Researchers measured NbO2 (I41/a, film, 68 nm, in the basal plane, 295 K) and found that its thermal conductivity is 3 W/(m K).
Researchers measured LiInS2 (Pna21, along b, 300 K) and found that its thermal conductivity is 6.2 W/(m K).
Researchers measured NaBr (Fm-3m, 300 K) and found that its thermal conductivity is 2.8 W/(m K).